For LaPt2Si2, the gap is zero.

SiBiTe3's gap is 0.25 eV.

LaIrSi is a metal, with no gap.

The gap of Ta3Si is 0 eV, as it is metallic.

The accepted value for the gap of KCeSiS4 is 2.68 eV.

HfSiS has a gap of 0 eV. It is a metal.

It takes 7.0 eV to lift an electron across the gap of Ca2MgSi2O7.

For YSi3Ni, the gap is zero.

Co3Si has no gap: it is a metal.

Ca2Si's gap is 0.9 eV.